Some typical values of the band gap are 2.6 eV for CsAu(IO₃)₄, 2.5 eV for CsTl0.84Cl3, 2.0 eV for caesium oxide and 1.7 eV for CsHfCuS₃.